LaBS3
Band gap: 3.18 eV

dithulium trisulfide (Tm2S3)
Band gap: 2.43 eV

cobalt disulphide
Band gap: 0 eV

C14H8S2
Band gap: 3.25 eV

EuCdGeS4
Band gap: 2.5 eV

Na8Sn2(Ge2S6)2
Band gap: 2.06 eV